| Compound | E_g (eV) |
|---|---|
| bismuth oxybromide | 2.75 |
| BaZr0.999Bi0.001O3 | 4.9 |
| cesium nonachlorodibismuthate (Cs3Bi2Cl9) | 3.28 |
| lithium bismuthide | 0.7 |